Nb₄AlC₃
Band gap: 0 eV

ScNb(PbO₃)₂
Band gap: 3.2 eV

CsCa₂Nb₃O₁₀
Band gap: 3.65 eV

Nb₃Rh
Band gap: 0 eV

OsNb
Band gap: 0 eV

NbGe₂
Band gap: 0 eV

Nb₃Br₈
Band gap: 0.37 eV

Nb0.1Ti0.9
Band gap: 0 eV

NbBr₅
Band gap: 2.0 eV

Nb₅SiB₂
Band gap: 0 eV